For Ba4In8Sb16, the gap is around 0.1 eV. Nb3Sb has a gap of 0 eV. It is a metal. Gd4GaSbS9 is known to have a gap of around 2.41 eV. Sb2Zr3 is a metal, with no gap. USbTe is a metal, with no gap. Mg3Sb1.4Bi0.6 is characterized by a gap of around 0.27 eV. Consider Y2InSbO7, which has a gap of approximately 2.62 eV. Al0.2Ga0.8Sb is a semiconductor with a gap of about 0.94 eV. The gap of Ga0.877In0.123As0.112Sb0.888 is approximately 0.58 eV. With a gap of 2.35 eV, BiSbYO4Cl is a semiconductor.